The band gap of ferric titanate is about 2.2 eV.

For LuFe2O4, the band gap is 0.5 eV.

Triiron tetraselenide (Fe3Se4) is a metallic conductor, and has no band gap.

The valence and conduction bands of TlFeSe2 are separated by 0.68 eV.